Ba₂CdTeO₆
Gap: 3.3 eV

Ba₂WO₅
Gap: 3.9 eV

tellurium(IV) oxide
Gap: 3.8 eV

SmZnAsO
Gap: 1.9 eV

Lu0.5Pr0.5VO4
Gap: 3.21 eV

strontium indium oxide
Gap: 3.6 eV

Mg0.27Zn0.73O
Gap: 3.92 eV

U₃F₁₂(H₂O)
Gap: 3.8 eV

cobalt orthogermanate (Co₂GeO₄)
Gap: 3.16 eV

(Al0.17Ga0.83)2O3
Gap: 4.98 eV